Values from experiment

Researchers measured MnSO4 (Cmcm, in a cycloidal spiral, at 4.2 K, by neutron diffraction, on a polycrystal) and found that its magnetic order is antiferromagnetic.

When NiSb2U (P4/nmm, of the U moments, for U) is measured, the magnetic order is antiferromagnetic.

Researchers measured Fe1.6Co0.4MnSi (Fm-3m, L2_1 full Heusler, 300 K) and found that its magnetic order is ferromagnetic.

Researchers measured Li2CoCl4 (Cmmm, powder, low temperature orthorhombic, 3.5 K) and found that its magnetic order is antiferromagnetic.

Researchers measured PrTiGe (P4/nmm, of the Pr moments, in a sine-modulated pattern, by neutron diffraction, at low temperature, for Pr) and found that its magnetic order is antiferromagnetic.

When NpP (Fm-3m, in a 3+, 3- sequence, by neutron diffraction and Mössbauer spectroscopy, on a polycrystal, at low temperature) is measured, the magnetic order is antiferromagnetic.

When K2FeCu3S4 (I4/mmm, powder, tetragonal ThCr2Si2 type, 1.7 K) is measured, the magnetic order is antiferromagnetic.

When Ho (P63/mmc, in a commensurate conical pattern, at low temperature) is measured, the magnetic order is ferromagnetic.

Researchers measured MnNb2O6 (Pbcn, with moments that alternate along zigzag chains, at low temperature) and found that its magnetic order is antiferromagnetic.

Researchers measured Fe2Hf0.85Ti0.15 (P63/mmc, hexagonal MgZn2-type Laves (C14)) and found that its magnetic order is ferromagnetic.

When U (Cmcm) is measured, the magnetic order is none.

When Cr2WO6 (P42/mnm, with ferromagnetic Cr bilayers stacked antiparallel along c, at 4 K, by neutron diffraction, on a powder) is measured, the magnetic order is antiferromagnetic.

Researchers measured GdGe3Ni (Cmmm, of the Gd moments, in a collinear pattern, on a single crystal, at low temperature, for Gd) and found that its magnetic order is antiferromagnetic.

Researchers measured HoMn2 (Fd-3m, by neutron diffraction, at low temperature) and found that its magnetic order is ferrimagnetic.

Researchers measured EuPt2 (Fd-3m, by magnetisation measurements, on a single crystal, at low temperature) and found that its magnetic order is ferromagnetic.

When CoBr2 (P-3m1, with ferromagnetic layers stacked antiferromagnetically, by neutron diffraction, at low temperature) is measured, the magnetic order is antiferromagnetic.

Researchers measured LuCrO4 (I41/amd, down to 1.8 K, by magnetic susceptibility) and found that its magnetic order is antiferromagnetic.

Researchers measured Ge2NdRu2 (I4/mmm, of the Nd moments, by magnetic measurements, at low temperature, for Nd) and found that its magnetic order is ferromagnetic.

Researchers measured Dy2Mo3Si4 (P21/c, of the Dy moments, from the magnetic susceptibility, on a polycrystal, for Dy) and found that its magnetic order is antiferromagnetic.

Researchers measured LaFe12B6 (R-3m, in an amplitude-modulated pattern, by neutron diffraction, at low temperature) and found that its magnetic order is antiferromagnetic.

When CeInPd2 (P63/mmc, at low temperature) is measured, the magnetic order is antiferromagnetic.

Researchers measured CeAu2Bi (P63/mmc, hexagonal P63/mmc) and found that its magnetic order is antiferromagnetic.

When NaCu3Ru4O12 (Im-3, a Pauli paramagnet) is measured, the magnetic order is none.

When EuC2 (C2/c, at 2.5 K, by vibrating-sample magnetometry, on a polycrystal) is measured, the magnetic order is ferromagnetic.

When EuPd3Si2 (Imma, powder, orthorhombic ErRh3Si2-type, 1.6 K) is measured, the magnetic order is ferromagnetic.

Researchers measured Ce2RhSi3 (P-62c, by magnetic measurements, on a polycrystal, at low temperature) and found that its magnetic order is antiferromagnetic.

Researchers measured YMn2O5 (Pbam, orthorhombic Pbam, low-temperature incommensurate magnetic phase, 12 K) and found that its magnetic order is antiferromagnetic.

When NdMnO3 (Pnma, orthorhombic perovskite (O')) is measured, the magnetic order is antiferromagnetic.

Researchers measured LuNiO3 (Pnma, at 2 K, by neutron diffraction, on a powder) and found that its magnetic order is antiferromagnetic.

When ErCoSn (Pnma, of the Er moments, in a square-modulated pattern, by neutron diffraction, on a polycrystal, at low temperature, for Er) is measured, the magnetic order is antiferromagnetic.

Researchers measured YCo4B (P6/mmm, at 4 K, from magnetisation measurements, on a polycrystal) and found that its magnetic order is ferromagnetic.

When BiMn7O12 (P1, powder, triclinic quadruple perovskite) is measured, the magnetic order is antiferromagnetic.